BaHgSe₂
Band gap: 1.56 eV

Ba0.4Sr0.6Nb2O6
Band gap: 3.35 eV

Ba₅Nb₄O₁₅
Band gap: 3.8 eV

Ba₃LaNb₃O₁₂
Band gap: 4.07 eV